RhW is metallic, so its band gap is 0 eV.

It takes 3.47 eV to lift an electron across the band gap of NaBi(WO₄)₂.